IrTi is metallic, so its band gap is 0 eV. How wide is the band gap in SrTiN2? It's 1.63 eV. Ti0.77Ge0.23O2 is characterized by a band gap of 3.03 eV. Consider Ti4O7, which has a band gap of 0.25 eV.